Energy gap
- SrPd2Sb2: 0 eV
- Pb0.4Ca0.3Sr0.3MoO4: 3.4 eV
- SrRu2As2: 0 eV
- Sr2V2Se3O13: 2.96 eV
- strontium hexaboride (SrB6): 1.0 eV
- SrHgSnS4: 2.72 eV